Bandgap
- Sr0.5Rb0.5BiO3: 0 eV
- lithium ruthenate (Li₂RuO₃): 0.11 eV
- samarium orthoniobate: 4.95 eV
- Li₂PdO₃: 2.29 eV